Laboratory data

CdTe (F-43m, film): Slope of the CdTe-like LO phonon frequency with Mn fraction x in Cd1-xMnxTe, for x from 0 to 0.33 (negative: the mode softens as Mn is added) | experimental | value -23 cm-1 per unit x
CdTe (F-43m, film): Slope of the MnTe-like LO phonon frequency with Mn fraction x in Cd1-xMnxTe, for x from 0.10 to 0.63 (positive: the mode stiffens as Mn is added) | experimental | value 31 cm-1 per unit x